[lab-measured] Li15Si4 (I-43d, powder, 298 K): standard entropy = 402 J/(mol K)
[lab-measured] Li2SO4 (P21/c, 298.15 K): standard entropy = 115 J/(mol K)
[lab-measured] Cd (P63/mmc, 298.15 K): standard entropy = 52 J/(mol K)
[lab-measured] MgTi2O5 (Cmcm, polycrystal, 298 K): standard entropy = 125 J/(mol K)
[lab-measured] LiSi (I41/a, powder, 298 K): standard entropy = 43 J/(mol K)
[lab-measured] CuBr (F-43m, 298.15 K): standard entropy = 96 J/(mol K)
[lab-measured] LiHF2 (R-3m, 298.15 K): standard entropy = 71 J/(mol K)
[lab-measured] CuSbSe2 (Pnma, 298 K): standard entropy = 173 J/(mol K)
[lab-measured] Na2U2O7 (P21/c, 298.15 K): standard entropy = 276 J/(mol K)
[lab-measured] CuSO4 (Pnma, 298.15 K): standard entropy = 112 J/(mol K)
[lab-measured] Li7Sn3 (P21/m, powder, 298 K): standard entropy = 298 J/(mol K)
[lab-measured] Ho2O3 (Ia-3, 298 K): standard entropy = 158 J/(mol K)